Experimental results

Cu2ZnSiS4 (Pc, powder) | measured | unit cell b = 6.393 Å
Mn3GaN0.92 (Pm-3m, 295 K) | measured | unit cell a = 3.888 Å
FePt3 (Fm-3m) | measured | unit cell a = 3.88 Å
TiCo2 (Fd-3m) | measured | unit cell a = 6.704 Å, 12.55 Å³ per atom
Ni0.092Fe2.902O4 (Fd-3m, 295 K) | measured | unit cell a = 8.395 Å
Pb2ClOF (Cmme) | measured | unit cell a = 5.729 Å, b = 12.56 Å, c = 5.729 Å, 20.61 Å³ per atom
Mg7P6H4O24 (P-1, 296 K) | measured | unit cell 10.16 Å³ per atom
Ba2La2Mn4O11 (Cmmm, powder) | measured | unit cell a = 8.19 Å, b = 15.47 Å, c = 3.86 Å
La2NiO4 (P42/ncm) | measured | unit cell a = 5.5 Å, c = 12.505 Å, 13.51 Å³ per atom
K2HS2NO7 (P21/c) | measured | unit cell 14.99 Å³ per atom
NaErSe2 (R-3m, powder, 300 K) | measured | unit cell a = 4.088 Å
Ti3Nb2C3N2 (Fm-3m) | measured | unit cell a = 4.345 Å
MnTe (P63/mmc, powder, 298 K) | measured | unit cell a = 4.145 Å, c = 6.71 Å
NdFe4Cu3O12 (Im-3, 300 K) | measured | unit cell a = 7.348 Å, 9.92 Å³ per atom
SrBr2 (P4/n) | measured | unit cell a = 11.63 Å, c = 7.146 Å, 32.22 Å³ per atom
Cs5GeAs3 (Pnma) | measured | unit cell a = 14.615 Å, b = 6.045 Å, c = 15.964 Å, 39.18 Å³ per atom